With a bandgap of approximately 3.8 eV, CsYSiS₄ is a wide-gap material. The accepted value for the bandgap of CsCl is about 8.3 eV. Cs₆Sn₂Se₄(PSe₅)₂ is a semiconductor whose bandgap is around 2.09 eV. The conduction band of CsH₃(SeO₃)₂ lies around 4.77 eV above its valence band. The valence and conduction bands of Cs₂FeP₂Se₆ are separated by approximately 2.02 eV. CsNdNb₂O₇ has a bandgap of about 3.64 eV. It takes 1.6 eV to lift an electron across the bandgap of Cs₂Au₂Br₆. For CsHgBr₃, the bandgap is 3.0 eV. For CsCu₅Se₃, Eg = 1.4 eV. For CsGaS₃, the bandgap is approximately 2.78 eV.